How wide is the band gap in SnSe? It's 0.9 eV. Take the band gap of RbTb2CuSe4 to be around 1.62 eV.